## ZrO2 (P21/c)
Lab-measured results
elastic constant C46: -23 GPa

## Ga2O3 (C2/m)
Lab-measured results
elastic constant C46: 4.7 GPa